Experiments find that Ca3TaGa3(SiO7)2 (P321, 4.2 K) has an elastic constant C13 of 70.6 GPa.
Experiments find that Sc (P63/mmc, 295 K) has an elastic constant C13 of 29.4 GPa.
Experiments find that Al2SiO4.58F1.42H0.58 (Pnma) has an elastic constant C13 of 124.6 GPa.
Experiments find that KN3 (I4/mcm) has an elastic constant C13 of 11.7 GPa.